CrPS4 (C2) possesses a bandgap of about 2.0 eV. For silicon monophosphide, $E_g$ = 1.71 eV. The accepted value for the bandgap of BaNb2P2O11 is around 3.55 eV. Consider lead hexathiohypodiphosphate (Pb2P2S6), which has a bandgap of 2.57 eV.